- CePdGa6 (P4/mmm, layered tetragonal): magnetic order (experimental) antiferromagnetic